[experimental] GdAg (Pm-3m): unit cell = a = 3.653 Å, 24.37 Å³ per atom
[experimental] C14H18CdO12S2 (P-1, 295 K): unit cell = 9.94 Å³ per atom
[experimental] CoPS (Pa-3): unit cell = a = 5.422 Å
[experimental] Li0.09Na0.66Ba0.25Nb0.75Ti0.25O3 (Pm-3m, cubic perovskite, 300 K): unit cell = a = 3.96 Å
[experimental] CoH7C3NO6 (P63, 30 K): unit cell = a = 12.597 Å, c = 8.239 Å, 10.48 Å³ per atom
[experimental] PuB2 (P6/mmm): unit cell = a = 3.18 Å, c = 3.9 Å, 11.38 Å³ per atom
[experimental] BaMgC2O6 (R-3m): unit cell = a = 5.022 Å, c = 16.77 Å, 12.21 Å³ per atom
[experimental] H10C6O (P21/c, 5 K): unit cell = 8.37 Å³ per atom
[experimental] Cs4Fe3F10 (Cmce): unit cell = a = 6.298 Å, b = 14.613 Å, c = 14.114 Å, 19.10 Å³ per atom
[experimental] Ni50Ti20Hf30 (Cmcm, 295 K): unit cell = a = 3.105 Å, b = 9.598 Å, c = 4.08 Å
[experimental] C20H26N2O4 (P-1, 295 K): unit cell = a = 7.125 Å, b = 11.14 Å, c = 12.927 Å
[experimental] BSbC48F40 (I-4, 110 K): unit cell = a = 16.836 Å, c = 8.201 Å, 12.91 Å³ per atom
[experimental] K2U7O22 (Pbam): unit cell = a = 6.945 Å, b = 19.533 Å, c = 7.215 Å, 15.79 Å³ per atom
[experimental] CuCl2 (C2/m, powder, monoclinic layered, 2.55 K): unit cell = a = 6.799 Å, b = 3.294 Å, c = 6.772 Å
[experimental] SrCoO3 (Pm-3m, cubic perovskite): unit cell = a = 3.829 Å
[experimental] Lu0.6Sc0.4FeO3 (P63cm, hexagonal): unit cell = a = 5.86 Å, c = 11.7 Å
[experimental] Li16Nb2N8O (R-3): unit cell = a = 5.984 Å
[experimental] CeBN2 (P-1): unit cell = a = 6.583 Å, b = 6.775 Å, c = 7.73 Å
[experimental] CsDyZnSe3 (Cmcm, 153 K): unit cell = a = 4.128 Å, b = 15.767 Å, c = 10.91 Å, 29.59 Å³ per atom
[experimental] EuEr2O4 (Pnma, powder): unit cell = a = 10.026 Å
[experimental] H6PtC6N2Cl2 (P21/c, 293 K): unit cell = 12.42 Å³ per atom
[experimental] PrInS2O (P4/nmm, 300 K): unit cell = a = 3.999 Å, c = 12.722 Å, 20.35 Å³ per atom
[experimental] MoPbSeO6 (P-1, 200 K): unit cell = 14.53 Å³ per atom
[experimental] K0.95Ni1.86Se2 (I4/mmm): unit cell = a = 3.899 Å, c = 13.473 Å
[experimental] SiO2 (P63/mmc): unit cell = a = 5.03 Å, c = 8.22 Å, 15.01 Å³ per atom
[experimental] ScAlAu2 (Fm-3m, polycrystal): unit cell = a = 6.526 Å
[experimental] Cs3Re3S4I4 (Fm-3m): unit cell = a = 15.842 Å, 35.50 Å³ per atom
[experimental] GdPt (Pnma, polycrystal): unit cell = a = 7.088 Å, b = 4.499 Å, c = 5.591 Å
[experimental] DyCo3B2 (P6/mmm): unit cell = a = 5.033 Å, c = 3.015 Å, 11.02 Å³ per atom
[experimental] AgBiI4 (Fd-3m): unit cell = a = 12.208 Å
[experimental] Li4Re6S11 (Pccn): unit cell = a = 9.571 Å, b = 14.006 Å, c = 11.678 Å, 18.64 Å³ per atom
[experimental] SrSO4 (Pnma): unit cell = a = 8.354 Å, b = 5.346 Å, c = 6.867 Å, 12.78 Å³ per atom